The accepted value for the band gap of Cu3NbS3.2Se0.8 is around 2.43 eV.

Consider BaFe1.79Se3, which has a band gap of around 0.3 eV.

HfSe2's band gap is 1.13 eV.

Ga0.2In1.8Se3 is a semiconductor whose band gap is 1.98 eV.

The conduction band of Pb2V3Se5O18 lies about 3.14 eV above its valence band.

The band gap is 2.63 eV in CsZnErSe3, against 1.87 eV in Pr4Se3O4.

ZrSe3 exhibits a band gap of 1.1 eV.

Hg3AsSe4Br ($E_g$ = 2.1 eV) is a semiconductor.

What is the band gap of Pb0.91Ge0.09Se? It is approximately 0.28 eV.